{"formula": "EuZn2P2 (P-3m1, at 10 K and 300 K, by Mössbauer spectroscopy, on crushed single crystals)", "source": "measured", "lanthanide valence": 2}